NdSF is a semiconductor with a band gap of about 2.6 eV. CeErS3's band gap is 1.3 eV. LaTmS3 is known to have a band gap of about 1.6 eV. The band gap in NaInS0.5Se1.5 amounts to 2.48 eV. Co3Sn2S2 is a metallic conductor, and has no band gap. Pb9As4S15 is characterized by a band gap of 1.6 eV. For strontium sulphide (SrS), E_g = 4.1 eV. Gallium sesquisulfide (Ga2S3) has a wider band gap (2.84 eV) than copper cadmium germanium sulfide (Cu2CdGeS4) (2.05 eV). The valence and conduction bands of NaSnAsS4 are separated by about 2.17 eV.